Researchers measured Ti2P (P-62m) and found that its unit cell is c = 3.459 Å.

Researchers measured Li3Cu2SbO6 (C2/m, powder) and found that its unit cell is a = 5.465 Å, b = 8.722 Å, c = 5.385 Å.

When B2W (P63/mmc) is measured, the unit cell is a = 2.983 Å, c = 13.879 Å.

When Co7P6H4O24 (P-1) is measured, the unit cell is 10.27 Å³ per atom.

Researchers measured Sn0.852In0.1Pd3.048 (Pm-3m) and found that its unit cell is a = 3.976 Å.

When Si0.8Ge0.2 (Ia-3) is measured, the unit cell is a = 6.676 Å.

Researchers measured C8H8Cl2CoN2S2 (C2/c, 293 K) and found that its unit cell is 12.97 Å³ per atom.

When ZnH14C5N2Cl4 (P21/c, 291 K) is measured, the unit cell is 11.89 Å³ per atom.

When RbCuC2 (P4/mmm, powder, 10 K) is measured, the unit cell is a = 4.431 Å, c = 4.934 Å.

When NHS (Pnma) is measured, the unit cell is a = 7.85 Å, b = 12.168 Å, c = 6.694 Å, 13.32 Å³ per atom.

Researchers measured UHg2 (P6/mmm) and found that its unit cell is a = 4.976 Å, c = 3.218 Å, 23.00 Å³ per atom.

When Nb4B3C2 (Cmcm) is measured, the unit cell is a = 3.229 Å, b = 37.544 Å, c = 3.133 Å, 10.55 Å³ per atom.

Researchers measured KBF4 (Pnma, powder, 293 K) and found that its unit cell is a = 8.669 Å, b = 5.486 Å, c = 7.034 Å.

Researchers measured C6H8O2N2S (P21/c, 150 K) and found that its unit cell is 9.71 Å³ per atom.

Researchers measured YO (Fm-3m, polycrystal) and found that its unit cell is a = 4.872 Å.

Researchers measured NdAlH6 (R-3m, powder) and found that its unit cell is a = 6.385 Å, c = 6.174 Å.

Researchers measured La1.7Ca0.3Ni0.8Cu0.2O4 (I4/mmm, tetragonal K2NiF4-type, 298 K) and found that its unit cell is a = 3.82 Å, c = 12.676 Å.

When NaAlSi2O6 (C2/c, 150 K) is measured, the unit cell is 10.03 Å³ per atom.

When Ce2Ni2In (P4/mbm, polycrystal) is measured, the unit cell is a = 7.53 Å, c = 3.722 Å.

When Rb2Ca2S3O12 (P213, 293 K) is measured, the unit cell is a = 10.553 Å, 15.46 Å³ per atom.

Researchers measured In3SbTe2 (Fm-3m) and found that its unit cell is a = 6.126 Å.

When Co2FeGa (Fm-3m, film) is measured, the unit cell is a = 5.73 Å.

When C11H20N2O3 (P1, 298 K) is measured, the unit cell is 8.64 Å³ per atom.

Researchers measured BiH10C4Br4NO (P21/c, 346 K) and found that its unit cell is 15.51 Å³ per atom.